CsYHgSe3 (Cmcm, 153 K) by measurement -> unit cell a = 4.223 Å, b = 15.839 Å, c = 10.997 Å, 30.65 Å³ per atom
Ru0.84Ir0.16Se2 (Pa-3, 300 K) by measurement -> unit cell a = 5.947 Å
NdMg2Ni9 (R-3m) by measurement -> unit cell a = 4.896 Å, c = 23.842 Å
Sb16Te3 (R-3m, powder, 90 K) by measurement -> unit cell a = 4.282 Å, c = 108.702 Å
Sr3Cr2O8 (R-3m) by measurement -> unit cell a = 5.562 Å, c = 20.221 Å, 13.89 Å³ per atom
CoP2H14C3N2O8 (P212121, 150 K) by measurement -> unit cell a = 5.21 Å, b = 12.693 Å, c = 15.518 Å, 8.55 Å³ per atom
CoH16C4N2Cl4 (P21/c, 343 K) by measurement -> unit cell 12.14 Å³ per atom
Mn3Ta2O8 (I41/a, tetragonal anion-deficient fluorite-related, 100 K) by measurement -> unit cell a = 11.213 Å, c = 9.772 Å
Sr3P2O8 (R-3m) by measurement -> unit cell a = 5.39 Å, c = 19.785 Å, 12.76 Å³ per atom
C7H6N4S (P-1, 6-layer polytype, 100 K) by measurement -> unit cell a = 3.859 Å, b = 8.404 Å, c = 12.541 Å
BeTe (F-43m) by measurement -> unit cell a = 5.617 Å
ZrIr3 (Pm-3m) by measurement -> unit cell a = 3.94 Å, 15.29 Å³ per atom